Reported measurements

ThO2 (Fm-3m, powder): Relative cell volume V/V0 of the fluorite phase under 16.20 GPa at room temperature (below 1: smaller than at ambient pressure) by measurement -> value 0.9335 ratio to ambient volume